The conduction band of Cd₂Ta₂O₇ lies 3.35 eV above its valence band. Eg(CeCd₃P₃) = 0.75 eV. With a band gap of 3.61 eV, SrCdSiS₄ is a wide-gap material. With a band gap of about 4.88 eV, Li₂Cd₃(SeO₃)₄ is a wide-gap material. It takes around 1.43 eV to lift an electron across the band gap of Cd₅Te₄Se. The accepted value for the band gap of CdGa₂O₄ is approximately 3.5 eV. The conduction band of SrCdGeSe₄ lies 1.9 eV above its valence band. KCdCO₃F has a 5.11 eV band gap. Cd0.56Mg0.44Se possesses a band gap of 2.7 eV. With a band gap of 2.28 eV, CdIn₂S₄ is a semiconductor.